For NaInS0.5Se1.5, the band gap is around 2.48 eV.

What is the band gap of ZnSc2Se4? It is 1.35 eV.

For Li2ZnSnSe4, E_g = 2.0 eV.

It takes about 1.68 eV to lift an electron across the band gap of CuGaSe2.

The conduction band of PbVO2(SeO3)F lies about 2.69 eV above its valence band.

LaMo6Se8 is metallic, so its band gap is 0 eV.